Table 5. Band gap of some solids
Material	E_g (eV)
SmCo9Si4	0
CaSiN2 (orthorhombic)	4.16
SiSn2S4	2.0
Ta5Si3	0